Bandgap
- iron diarsenide: 0.2 eV
- barium manganese arsenide: 0.86 eV
- Ca2CdAs2: 1.0 eV
- arsenious oxide (As2O3): 4.0 eV
- Cu3AsSe4 (I-42m): 0.88 eV
- CaRbFe4As4: 0 eV
- GaAs0.5Sb0.5: 0.81 eV
- rhodium diarsenide (RhAs2): 1.15 eV
- Hg3AsSe4Br: 2.1 eV
- manganese monoarsenide: 0 eV